For KHgC4, the band gap is zero.

Hg3Zr is metallic, so its band gap is 0 eV.

With a band gap of around 1.79 eV, In1.2Ga0.8HgSe4 is a semiconductor.

How wide is the band gap in Cd0.2995Hg0.7005Te? It's 0.23 eV.